CeAl2Ga2
Forbidden gap: 0 eV

Ba4Ga4SnSe12
Forbidden gap: 2.16 eV

Tl2InGaTe4
Forbidden gap: 0.88 eV

CdGa2Se4
Forbidden gap: 2.43 eV